Cu7GeSe5I possesses a band gap of 1.37 eV.

The accepted value for the band gap of YSeBO2 is 3.45 eV.

What is the band gap of neodymium sesquiselenide? It is 1.6 eV.

For Sn3Se5S, Eg = 1.41 eV.

The valence and conduction bands of Al0.28In1.72Se3 are separated by approximately 2.0 eV.

For molybdenum diselenide (MoSe2), Eg = 1.1 eV.

How wide is the band gap in Se0.5Te0.5? It's 0.75 eV.

How wide is the band gap in CuLa3GeSe7? It's around 2.0 eV.

The accepted value for the band gap of Re6Se8Cl2 is 1.58 eV.

What is the band gap of silver chromium diselenide? It is approximately 0.5 eV.